Reported measurements

| composition | hole mobility [cm²/(V s)], experimental |
|---|---|
| SnSe (Pnma, 7.2e+17 carriers per cm³, Hall, 300 K) | 156 |
| CaAgBi (P63mc, in the basal plane, Hall, 300 K) | 83 |
| Eu(ZnSb)2 (P-3m1, 2.8e+19 carriers per cm³, Hall, 300 K) | 200 |
| Ba(CuSe)2 (Pnma, polycrystal, 2e+18 carriers per cm³, Hall, 295 K) | 15 |
| ZnSiAs2 (I-42d, 295 K) | 170 |
| Cu2Ga0.1Ge0.9Se3 (Imm2, 1.4e+21 carriers per cm³, Hall, 295 K) | 4.8 |
| SnS0.8Se0.2 (Pnma, 5e+16 carriers per cm³, Hall, 295 K) | 0.52 |
| Ho2SbO2 (I4/mmm, polycrystal, 3.5e+19 carriers per cm³, Hall, 300 K) | 0.44 |
| C10H8 (P21/c, along b, 300 K) | 1.3 |
| Cu2Ga0.03Ge0.97Se3 (Imm2, 4.6e+20 carriers per cm³, Hall, 295 K) | 3.3 |
| Ge2Bi2Te5 (P-3m1, in the basal plane, Hall, 300 K) | 12 |